| Compound | Energy gap (eV) |
|---|---|
| CdDy₂S₄ | 2.5 |
| DyV₂BiO₈ | 2.66 |
| TlDyP₂Se₆ | 2.03 |
| Cu₃DyS₃ | 1.6 |